Ag₂BaSiSe₄
Energy gap: 1.83 eV

Ba0.928Ca0.072Si2
Energy gap: 1.17 eV

BaGa₂GeSe₆
Energy gap: 2.22 eV

K₂BaP₂S₆
Energy gap: 4.1 eV

BaHg
Energy gap: 0 eV

Ba₂InSbSe₅
Energy gap: 1.92 eV

Ba₃SiO
Energy gap: 0.62 eV

BaSe₃
Energy gap: 1.6 eV

Ba₂CaWO₆
Energy gap: 3.6 eV

BaAl₂O₄
Energy gap: 5.8 eV